Laboratory data

compound & method & value [muB per Co] \\
\hline
BaLa(CoO3)2 (P4/mmm, polycrystal, 5 K): Saturation magnetisation per Co atom at 5 K of La/Ba layer-ordered LaBaCo2O6, which is ferromagnetic (with cluster-glass behaviour below about 140 K) & experiment & 1.5 \\